How wide is the band gap in Bi4BrI3O4? It's 1.78 eV.

The accepted value for the band gap of Bi(SbTe2)3 is 0.17 eV.

Consider KBi3S5, which has a band gap of approximately 1.26 eV.

KPbBiSe3 has a wider band gap (0.58 eV) than Ge(BiTe2)2 (0.2 eV).

Bi2Pb is metallic, so its band gap is 0 eV.

The valence and conduction bands of AgBiO3 are separated by 0.87 eV.

Another example is Cs2NaBiCl6, with a band gap of around 3.42 eV.

The band gap of Bi0.6Sb1.4Te3 (0.18 eV) is narrower than that of C24H66N6O3Bi3I17 (1.59 eV).